What is the forbidden gap of SrCdGeS4? It is 2.6 eV. The forbidden gap of SrCu2As2 is 0 eV, as it is metallic. SrAuSi3 is a metallic conductor, and has no forbidden gap. La2Au3Sn6 has a forbidden gap of 0 eV. It is a metal. Li2HgSnSe4 possesses a forbidden gap of 1.93 eV. Take the forbidden gap of La3SnGa5O14 to be 4.6 eV. Take the forbidden gap of CaSnN2 to be approximately 2.3 eV. The forbidden gap of Cs2SnS14 is 2.44 eV. Pb0.83Sn0.17Se is a narrow-gap material whose forbidden gap is around 0.11 eV. K2Hg3Sn2S8 is a semiconductor. Its forbidden gap is approximately 2.4 eV.